formula & method & value [muB per Cr atom] \\
\hline
CrSb2 (I4/mcm, powder): Saturation magnetic moment per Cr atom of CuAl2-type CrSb2 in the ferromagnetic state (Cr spins parallel), approximate & experiment & 1.2 \\